Some typical values of the gap are 3.9 eV for Ba₅Ta₄O₁₅ and 3.1 eV for rubidium metavanadate.